E_g(Ag₂Nb₄O₁₁) = 3.1 eV. For GaNb₄Se₈, the energy gap is 0.12 eV.